Table 8. Bandgap of some solids
Material	E_g (eV)
Mg₁₀Ir₁₉B₁₆	0
Ba₅(BO₃)₃F	5.3
V₃B₂	0
manganese aluminum boride	0
B (β-rhombohedral)	1.56
indium(III) borate (InBO₃)	5.3
Sr₂Co(BO₃)₂	3.5
Sr₂Mg(BO₃)₂	7.21
B₂LuOs	0
tantalum diboride (TaB₂)	0